With a band gap of 0.92 eV, Cu4SnS4 is a semiconductor. Take the band gap of CuInSe2 to be about 1.02 eV. Consider Cu3O4V, which has a band gap of approximately 1.17 eV. The band gap of EuScCuS3 is 1.63 eV. Take the band gap of Cu2.95SbSe4 to be 0.29 eV. MnCu2GeSe4 is a semiconductor with a band gap of approximately 1.48 eV. Cu3TaSe4 is a semiconductor. Its band gap is 2.35 eV. Cu2WS4 is characterized by a band gap of around 2.1 eV. Cu2BaSnSe3S is known to have a band gap of 1.55 eV. Cu7GeSe5I is a semiconductor. Its band gap is approximately 1.37 eV.